Table 7. Band gap of some solids
Material	Eg (eV)
PbBr2	4.23
C6Li	0
B4.3C	2.09
C4H19Cs19Hg7N4Se19	2.1
MoVC	0
GdRh3C	0